Hg3AsSe4Br
Band-gap energy: 2.1 eV

triniobium octabromide
Band-gap energy: 0.37 eV

CsPbBr1.8Cl1.2
Band-gap energy: 2.53 eV

Bi4BrI3O4
Band-gap energy: 1.78 eV

potassium hexabromotellurate(IV)
Band-gap energy: 2.17 eV

chromium sulfur bromide
Band-gap energy: 1.5 eV